Thorium(IV) nitride (Th₃N₄) (E_g = 1.7 eV) is a semiconductor. How wide is the forbidden gap in Ba₂ThS₆? It's approximately 2.46 eV. Ir₃Th₇ is a metallic conductor, and has no forbidden gap. What is the forbidden gap of Rh₃Th₇? It has none, as it is a metal. ThB is metallic, so its forbidden gap is 0 eV. Sn₃Th is a metal, with no forbidden gap. GeBi₄Te₇'s forbidden gap is 0.21 eV. For CuTeBr, the forbidden gap is 1.4 eV. Cd0.245Hg0.755Te possesses a forbidden gap of approximately 0.14 eV. The valence and conduction bands of Pb0.93Sn0.07Te are separated by 0.16 eV.